Table 8. Bandgap of some solids
Material	$E_g$ (eV)
Cs₂Cr₃As₃	0
GaAs0.5Sb0.5	0.81
KCo₂As₂	0
Ga0.938In0.062As0.059Sb0.941	0.64
arsenic monosulfide	2.5
Mn₂As₄H₃₂S₁₆N₈	2.31
Ba₂AsSbSe₅	1.43
SmZnAsO	1.9
cadmium tin diarsenide	0.26
titanium arsenide (TiAs)	0